What is the band gap of YbAlB4? It has none, as it is a metal. The band gap of Ge2Pd2Yb is 0 eV, as it is metallic.